Ba3In2Ag2Se2O5 is characterized by a band gap of 1.44 eV. The valence and conduction bands of AgLu(MoO4)2 are separated by 3.08 eV. What is the band gap of CsAgTeS3? It is 2.4 eV. AgYSiS4 is characterized by a band gap of approximately 3.18 eV. What is the band gap of Ag2MnSnS4? It is 2.0 eV. Ag2BaGeSe4 is a semiconductor whose band gap is 1.57 eV.